Values from experiment

When Ho4Si2S3O7 (I41/amd) is measured, the unit cell is a = 11.659 Å, c = 13.558 Å, 14.40 Å³ per atom.
When NbFeSb (F-43m, polycrystal) is measured, the unit cell is a = 5.953 Å.
Researchers measured Nb2Te3O11 (P21212) and found that its unit cell is a = 7.7 Å, b = 15.7 Å, c = 3.979 Å, 15.03 Å³ per atom.
When CrUO4 (Pbcn, powder) is measured, the unit cell is c = 5.062 Å.
Researchers measured C20H12FeN8Pt (P-1, 200 K) and found that its unit cell is 11.27 Å³ per atom.
Researchers measured C4H8O5N2 (P21/c, 150 K) and found that its unit cell is 9.04 Å³ per atom.
When TlNi2Se2 (I4/mmm) is measured, the unit cell is c = 13.41 Å.
When La2InSi2 (Pbam) is measured, the unit cell is a = 7.62 Å, b = 14.944 Å, c = 4.421 Å.
Researchers measured LaMgGa (P-62m) and found that its unit cell is a = 7.602 Å, c = 4.596 Å, 25.56 Å³ per atom.
Researchers measured CaB2O4 (Pccn) and found that its unit cell is a = 8.38 Å, b = 13.82 Å, c = 5.006 Å, 10.35 Å³ per atom.
Researchers measured In2O3 (R-3c, powder) and found that its unit cell is a = 5.483 Å, c = 14.493 Å.
Researchers measured RbCdF3 (Pm-3m) and found that its unit cell is a = 4.398 Å.
When Co2MnGa (Fm-3m, powder, L21 full Heusler, 300 K) is measured, the unit cell is a = 5.77 Å.
Researchers measured FeCr2O4 (Fd-3m, powder) and found that its unit cell is a = 8.392 Å.
Researchers measured FeWCl5 (C2/c, 298 K) and found that its unit cell is 22.21 Å³ per atom.
When Al4CN3O (Cmc21, 293 K) is measured, the unit cell is a = 5.743 Å, b = 8.528 Å, c = 9.094 Å, 12.37 Å³ per atom.